CoGe has no energy gap: it is a metal.

YbAgGe is metallic, so its energy gap is 0 eV.

Mo5Ge3 is a metal (E_g = 0 eV).

CoGeY is metallic, so its energy gap is 0 eV.